The forbidden gap is 0 eV for YSe, 1.78 eV for CsInSn2Se6, 2.41 eV for CsZnYSe3 and 1.32 eV for Dy4O4Se3.